Table 9. Forbidden gap of some solids
Material	Eg (eV)
Cu2.10Zn1.02Ge0.77Si0.20Se4	1.41
Zn0.05Cd0.95S	2.48
Zn0.9Ga0.1N0.1O0.9	2.82
Sr2ZnTeO6	4.14
Ba2ZnS3	3.18
zinc diarsenide	0.92
zinc indium selenide	1.82
K2ZnS2	3.9
Cd0.9Zn0.1Te	1.57
Na2ZnSe2	2.9